The band gap in SrSn(PO₄)₂ amounts to 3.76 eV. SrScCuS₃ has a 2.24 eV band gap. For Sr₂CaTeO₆, the band gap is around 3.75 eV. Sr is metallic, so its band gap is 0 eV.